The band gap is 0.5 eV for caesium bismuthide, 2.49 eV for Cs3Bi1.34Sb0.66Br9, 3.25 eV for Bi12GeO20 and 2.77 eV for Cs2BiAgCl6.